La₂NiO₄ has a 4.0 eV band gap. Ne is characterized by a band gap of about 21.58 eV. Consider NdCuTeO, which has a band gap of 2.26 eV. The band gap of NdTe₂ is 0.48 eV. With a band gap of approximately 5.0 eV, Nd₂Hf₂O₇ is a wide-gap material. Nd₂Se₃ possesses a band gap of 1.6 eV.